Experimental results

ZrB2 (P6/mmm, ceramic, AlB2-type hexagonal, 300 K) was studied experimentally, and its resistivity equals 10 μΩ cm.
As measured, Ce11Pd4In9 (Cmmm, polycrystal, 295 K) is found to have a resistivity of 114 μΩ cm.
As measured, LaAlGe (I41md, body-centred tetragonal, LaPtSi type, 300 K) is found to have a resistivity of 68 μΩ cm.
NiSi (Pnma, orthorhombic Pnma, along a, 300 K) was studied experimentally, and its resistivity equals 10 μΩ cm.
Y (P63/mmc, polycrystal, 295 K) was studied experimentally, and its resistivity equals 59.6 μΩ cm.
La4Re6O19 (I23, KSbO3-type cubic, 300 K) was studied experimentally, and its resistivity equals 250 μΩ cm.
NbB2 (P6/mmm, 295 K) was studied experimentally, and its resistivity equals 12 μΩ cm.
As measured, As (R-3m, 293 K) is found to have a resistivity of 33.3 μΩ cm.
Ca(P3Os)4 (Im-3, polycrystal, 300 K) was studied experimentally, and its resistivity equals 4800 μΩ cm.
ScAs (Fm-3m, powder, 300 K) was studied experimentally, and its resistivity equals 219 μΩ cm.
AlFe (Pm-3m, 295 K) was studied experimentally, and its resistivity equals 56.7 μΩ cm.
Zr2SC (P63/mmc, ceramic, 99.2% dense, 211 MAX phase, hexagonal, 293.15 K) was studied experimentally, and its resistivity equals 176 μΩ cm.